composition, source, value [mJ/m2]
"NiCoCr (Fm-3m, face-centered cubic solid solution): intrinsic stacking fault energy, fcc (111)", experimental, 22